Experimental results

compound & method & melting point [K] \\
\hline
LiSCN (Pnma) & experiment & 547 \\
Y (Im-3m) & experiment & 1795 \\